Measured properties

K2Ni3S4 (Fddd) | experimental | unit cell a = 5.723 Å, b = 10.04 Å, c = 26.059 Å
Mn3GaC (Pm-3m, 295 K) | experimental | unit cell a = 3.894 Å
TiFe1.33Sb (F-43m, ceramic, Heusler phase with partly filled 4d site, 300 K) | experimental | unit cell a = 5.958 Å
C8H5F3N2O (P-1, 295 K) | experimental | unit cell 10.94 Å³ per atom